Task: give the experimental result for YbClO (R-3m, powder).
Answer: unit cell a = 3.723 Å, c = 27.78 Å

Task: give the experimental result for Fe2P (Pnma, powder).
Answer: unit cell a = 5.791 Å, b = 3.552 Å, c = 6.656 Å

Q: What unit cell has been measured for Dy3Co11B4 (P6/mmm)?
A: a = 5.038 Å, c = 9.794 Å, 11.96 Å³ per atom.

Q: What unit cell has been measured for CoH17S2N5ClO4 (Pnma)?
A: a = 13.092 Å, b = 7.995 Å, c = 10.299 Å, 8.98 Å³ per atom.

Task: give the experimental result for C9H12ClN (P-1, 173 K).
Answer: unit cell 9.92 Å³ per atom

Task: give the experimental result for C30H15IN9 (P1, 298 K).
Answer: unit cell 12.37 Å³ per atom

Task: give the experimental result for KEuS2 (R-3m).
Answer: unit cell a = 4.098 Å, c = 21.821 Å

Task: give the experimental result for Cr3Mo7 (Im-3m).
Answer: unit cell a = 3.08 Å

Task: give the experimental result for H9C5N3O2 (C2/c, 293 K).
Answer: unit cell 9.05 Å³ per atom

Task: give the experimental result for SrGdCuSe3 (Pnma).
Answer: unit cell a = 10.681 Å, b = 4.108 Å, c = 13.492 Å

Task: give the experimental result for YGa2Co3 (P6/mmm).
Answer: unit cell a = 8.819 Å, c = 4.056 Å, 15.18 Å³ per atom

Task: give the experimental result for Sr3CaRu2O9 (P21/c).
Answer: unit cell 13.14 Å³ per atom

Task: give the experimental result for UCr2O6 (P-31m).
Answer: unit cell a = 4.99 Å, c = 4.622 Å, 11.07 Å³ per atom

Task: give the experimental result for MnH6C6S2N2O6F6 (P-1, 110 K).
Answer: unit cell 12.84 Å³ per atom

Q: What unit cell has been measured for LuAlO3 (Pnma)?
A: a = 5.332 Å.

Task: give the experimental result for Mn4N (Pm-3m).
Answer: unit cell a = 3.867 Å, 11.57 Å³ per atom

Q: What unit cell has been measured for Ba2YCu3O7 (Pmmm)?
A: a = 3.813 Å, b = 3.88 Å, c = 11.633 Å, 13.24 Å³ per atom.

Q: What unit cell has been measured for YGe2Ru2 (I4/mmm)?
A: a = 4.225 Å, c = 9.837 Å, 17.56 Å³ per atom.

Task: give the experimental result for SiP2 (Pa-3, powder, cubic pyrite-type).
Answer: unit cell a = 5.704 Å

Task: give the experimental result for LiCrTe2 (P-3m1, 175 K).
Answer: unit cell a = 3.951 Å, c = 6.62 Å

Task: give the experimental result for SmMn2Si2 (I4/mmm, powder, tetragonal ThCr2Si2-type, 300 K).
Answer: unit cell a = 3.973 Å, c = 10.503 Å

Task: give the experimental result for Ga1.8Fe0.2O3 (C2/m).
Answer: unit cell a = 12.255 Å, b = 3.045 Å, c = 5.815 Å

Task: give the experimental result for Cu2.10Zn1.04Ge0.48Si0.48Se4 (I-4).
Answer: unit cell a = 5.594 Å, c = 10.967 Å

Q: What unit cell has been measured for Mn2B (I4/mcm)?
A: a = 5.148 Å, c = 4.208 Å, 9.29 Å³ per atom.

Q: What unit cell has been measured for Zn3Ru (I4/mmm, 293 K)?
A: a = 3.768 Å, c = 15.548 Å, 13.80 Å³ per atom.

Q: What unit cell has been measured for BaIn9Ir2 (P6/mmm, 293 K)?
A: a = 8.855 Å, c = 4.27 Å, 24.16 Å³ per atom.

Q: What unit cell has been measured for ZnCu2PH7O9 (P21/c, 296 K)?
A: 9.18 Å³ per atom.

Task: give the experimental result for H4PtC2Cl2 (P-1, 293 K).
Answer: unit cell 14.11 Å³ per atom

Task: give the experimental result for Zn0.3886Cd0.6114S (P63mc).
Answer: unit cell c = 6.539 Å

Q: What unit cell has been measured for C10H24Cl4CuN4S2 (P-1, 293 K)?
A: 10.72 Å³ per atom.

Task: give the experimental result for Rb2CoO3 (Cmce).
Answer: unit cell a = 5.87 Å, c = 13.19 Å

Q: What unit cell has been measured for EuHI (P4/nmm, powder)?
A: c = 8.197 Å.